When RbGd3F10 (P63mc, 293 K) is measured, the unit cell is a = 8.35 Å, c = 13.65 Å, 14.7 Å³ per atom.
When B10H13CSN (P21/c) is measured, the unit cell is 10.5 Å³ per atom.
Researchers measured Cs3Sb0.4Bi1.6Br9 (P-3m1) and found that its unit cell is a = 7.95 Å, c = 9.83 Å.
When SiO2 (Cc) is measured, the unit cell is a = 18.49 Å, b = 4.99 Å.
When NaGe (P21/c, powder) is measured, the unit cell is a = 12.3 Å, b = 6.7 Å, c = 11.42 Å.
Researchers measured Cu3Ge (Pmmn) and found that its unit cell is b = 5.29 Å.
Researchers measured LiAs (P21/c) and found that its unit cell is a = 5.79 Å, b = 5.24 Å, c = 10.7 Å.
Researchers measured CuH6C3N4O4 (R-3, 100 K) and found that its unit cell is a = 21.58 Å, c = 8.9 Å, 11.1 Å³ per atom.
Researchers measured Tb2RuMg2 (I4/mmm, powder) and found that its unit cell is a = 3.41 Å, c = 20.54 Å.
Researchers measured Eu2Ir2O7 (Fd-3m, powder, 295 K) and found that its unit cell is a = 10.31 Å.
When KInSnSe4 (P21/c, 293 K) is measured, the unit cell is 31.9 Å³ per atom.
When CsVF6 (R-3, powder) is measured, the unit cell is a = 7.8 Å.